HgEuGeSe4 is a semiconductor whose energy gap is 1.97 eV. EuCuAs has an energy gap of 0 eV. It is a metal. Eu2SiO4 (E_g = 2.5 eV) is a semiconductor. Ga0.999Eu0.001N has a 3.39 eV energy gap.